Table 2. Gap of some solids
Material	E_g (eV)
ScRuSi	0
RuSi0.5Ge0.5	0.2
Li₂RuO₃	0.11
Ru₇B₃	0
RuSi	0.26
Mo₃Ru	0
NaBa₄Ge₃S₁₀Cl	3.49
YS	0
RuS1.95	1.36
Li₄GeS₄	4.13